Some typical values of the band gap are 2.52 eV for SbI3(S8)3, 2.15 eV for Na8Eu2(Ge2S6)2, 0 eV for NiNb3S6, 2.22 eV for SbSBr, 1.88 eV for BiSBr and 1.73 eV for HfS1.6Se0.4.